[experimental] KI (Fm-3m, 80 K): Peak wavelength of the D' absorption band of Pb2+ centres in Pb2+-doped KI single crystals at 80 K: value = 252.3 nm
[experimental] NbRu (P4/mmm, 873 K): Middle lattice parameter (b) of the low-temperature beta'' phase of NbRu at 600 °C, indexed as orthorhombic and reduced to a CsCl-like cell of one formula unit: value = 0.3081 nm
[experimental] Na (Im-3m, 5 K): Lattice constant a of the hcp phase of Na formed martensitically from bcc on cooling, at 5 K and ambient pressure: value = 0.3767 nm
[experimental] KI (Fm-3m, 80 K): Peak wavelength of the A absorption band (the lowest Pb2+ band, below the host's absorption edge) in Pb2+-doped KI single crystals at 80 K: value = 348 nm